| Compound | Band gap (eV) |
|---|---|
| BaPb3 | 0 |
| Pb0.975Na0.025Se0.5S0.25Te0.25 | 0.28 |
| PbTe | 0.31 |
| PbSnS2 | 1.05 |
| Pb2Ge(SeO3)4 | 4.1 |
| Pb3Sb8S15 | 1.6 |
| CsPbBr2.7Cl0.3 | 2.36 |
| Pb0.6Ge0.4Se | 0.4 |
| Zn3Pb3TeP2O14 | 4.9 |
| Pb2V3Se5O18 | 3.14 |